MnPSe3
Band-gap energy: 2.27 eV

Na4SnSe4
Band-gap energy: 2.17 eV

CuSe2Cl
Band-gap energy: 1.45 eV

Cd4GeSe6
Band-gap energy: 1.77 eV

SnSe0.87S0.1I0.03
Band-gap energy: 0.93 eV

Bi2Te2.1Se0.9
Band-gap energy: 0.33 eV

Ga0.4In1.6Se3
Band-gap energy: 2.04 eV

AgMo6Se8
Band-gap energy: 0 eV

MgGa2Se4 (I-4)
Band-gap energy: 2.96 eV

GeS0.39Se0.61
Band-gap energy: 1.33 eV